The band gap of Nb4Sn is 0 eV, as it is metallic.

YNbO4 is a wide-gap material with a band gap of 4.4 eV.

Another example is Ba2YNbO6, with a band gap of around 3.8 eV.

For CsNbWO6, Eg = 3.5 eV.